Table 3. Band gap of some solids
Material	Eg (eV)
CeYbS3	1.3
CeGa2	0
CaCe2S4	2.15
CeSb2	0
Ce2Te3	1.2
CeAl3Ni2	0
ZnCe6Si2S14	1.8
CeAu2Si2	0
KCuCe2S6	1.8
CeCuAl3	0